composition	value (lab-measured) [A]
CrTe (P63/mmc, powder, 298 K): Lattice constant a of Cr-deficient NiAs-type Cr0.875Te in the ferromagnetic state at 298 K. It is larger than the 3.9998 A of the paramagnetic state at 400 K, so a expands on cooling through the Curie point near 350 K (thermal contraction not subtracted)	4.0034
NaNbO3 (R3c, powder): Lattice constant c (hexagonal axes) of the ilmenite R-3 polymorph of NaNbO3 (absolute value, not a change)	15.649
AlHO2 (Pmn21, 295 K): Lattice constant along the octahedral chains (c in P21nm, a in standard Pmn21) at 7.85 GPa, down from 2.8278 A at ambient pressure	2.8017
LaNbO4 (C2/c): Longer of the two cell edges normal to the unique axis, in the body-centred I2/a cell, at 3.26 GPa hydrostatic pressure, about 0.01 A shorter than at room pressure	5.5528
TiO2 (P21/c, powder): Lattice constant c of baddeleyite-type (P21/c) TiO2 with half of the Ti replaced by Zr, under a pressure of 14.2 GPa at room temperature (not a zero-pressure value)	5.075
CaSi2 (R-3m): Lattice constant a of the trigonal P-3m1 phase that R-3m CaSi2 turns into under pressure, measured at 12.8 GPa (the six-layer R-3m form has a = 3.85 A at ambient pressure)	3.7668
MgB2 (P6/mmm, powder, 298 K): In-plane lattice constant a of the (0001) MgB2/AlB2 superlattice with one Mg plane alternating with one Al plane (n = 1, ordered MgAlB4), at 298 K	3.0471
AlB2 (P6/mmm, polycrystal, 295 K): Period c along [0001] at room temperature of the AlB2/MgB2 superlattice with one Al plane alternating with one Mg plane (n = 1, ordered MgAlB4; the doubled cell holds one AlB2 and one MgB2 layer)	6.711